Experimental results

Fe0.7Co0.3Ge2 (I4/mcm, 4.2 K) by measurement -> unit cell a = 5.84 Å, c = 4.98 Å
BiSBr0.5034Cl0.4966 (Pnma) by measurement -> unit cell a = 8.01 Å, b = 4.03 Å, c = 9.86 Å
TiPt (Pmma, powder) by measurement -> unit cell b = 2.76 Å
LaAuO3 (Pbcm) by measurement -> unit cell a = 4.03 Å, b = 13.07 Å, c = 5.7 Å, 15.0 Å³ per atom